| Crystal | Band-gap energy (eV) |
|---|---|
| W5Si3 | 0 |
| MnSiN2 | 3.5 |
| La2Rh3Si5 | 0 |
| Mg2Ge0.8Si0.2 | 0.71 |
| Ca2MgSi2O7 | 7.0 |
| GdSi2 | 0 |
| AgGaSiSe4 | 2.63 |
| U3Si2 | 0 |
| ReSi1.75 | 0.15 |
| YIr2Si2 | 0 |